The conduction band of CaLa4Ti4O15 lies 3.79 eV above its valence band. E_g(CaAs3) = 0.17 eV.